| Crystal | Band gap (eV) |
|---|---|
| LiI | 6.1 |
| Li4WO5 | 4.0 |
| LiCu3TiS4 | 2.23 |
| Li3N | 2.2 |
| Li4MgGe2S7 | 4.12 |
| LiCdP | 1.3 |
| LiNb0.25Ta0.75O3 | 4.18 |
| LuMnO3 | 1.1 |
| Lu2S3 | 3.18 |
| LuFeO3 | 2.06 |